SbAs has no bandgap: it is a metal. For RuAs₂, the bandgap is 0.8 eV. The bandgap of PrFe₄As₁₂ is 0 eV, as it is metallic. Eg(Pb₂As₂S₅) = 1.64 eV. How wide is the bandgap in As₄S₄? It's about 2.5 eV. The bandgap of ThAsSe is 0 eV, as it is metallic. FeAsSe's bandgap is about 0.6 eV. UAs is a metal, with no bandgap. CaPtAs has no bandgap: it is a metal. FeAsS has a bandgap of 0.78 eV.